Lithium metagallate (LiGaO₂) exhibits a band gap of 5.6 eV. The band gap in nickel(II) aluminate (NiAl₂O₄) amounts to 3.34 eV. For MgCu₂O₃, the band gap is 1.0 eV. SnWO₄ (α) possesses a band gap of approximately 1.7 eV.